Take the bandgap of GdV2BiO8 to be 2.6 eV. It takes 1.55 eV to lift an electron across the bandgap of Ba2BiInS5. For GeBi4Te7, $E_g$ = 0.21 eV. The valence and conduction bands of AgSb0.3Bi2.7S5 are separated by 0.6 eV.